formula	unit cell (experimental)
MgCO3 (R-3c)	a = 4.635 Å, c = 15.023 Å, 9.32 Å³ per atom
Zn2PN3 (Cmc21, powder)	a = 9.378 Å, b = 5.477 Å, c = 4.924 Å
TbNi2P2 (I4/mmm)	a = 3.869 Å, c = 9.361 Å
Ba3(CrO4)2 (R-3m, powder, 298 K)	a = 5.741 Å, c = 21.389 Å
KCo2Se2 (I4/mmm, powder)	a = 3.841 Å, c = 13.802 Å
ZrCoF6 (R-3)	a = 5.466 Å, c = 13.982 Å, 15.07 Å³ per atom
Ba2Tl2CuO6 (Cmce)	a = 5.465 Å, b = 23.246 Å, c = 5.497 Å, 15.87 Å³ per atom
Ba2SnS3F2 (Pnma)	a = 6.204 Å, b = 19.295 Å, c = 6.323 Å, 23.65 Å³ per atom